{"formula": "CdBiSe2I (C2/m, 293.15 K)", "source": "experimental", "unit cell": "c = 10.193 Å"}
{"formula": "Bi (Cmce, film, 1 layer, 295 K)", "source": "experimental", "unit cell": "a = 4.53 Å, c = 4.87 Å"}